ThSeO exhibits a bandgap of 1.65 eV.

Consider Mg(ScSe2)2, which has a bandgap of 2.3 eV.

Li2CdGeSe4 (Eg = 2.5 eV) is a semiconductor.

It takes about 1.89 eV to lift an electron across the bandgap of In0.8Ga1.2HgSe4.

The valence and conduction bands of Al0.28In1.72Se3 are separated by about 2.0 eV.

Co2Sc is a metal (Eg = 0 eV).